Table 6. Band-gap energy of some solids
Material	$E_g$ (eV)
CdTl₂Se₄	0.84
tungsten(IV) selenide (WSe₂)	1.2
Dy₄Ti(SeO)₄	0.31
PbTe0.45Se0.35S0.2	0.34
AgGa0.5In0.5Se2	1.4
NaYbSe₂	1.9
ZnSe0.91Te0.09	2.42
thallium arsenic selenide (Tl₃AsSe₃)	1.3
YVSe₂O₈	2.7
Sm₄Se₃O₄	1.9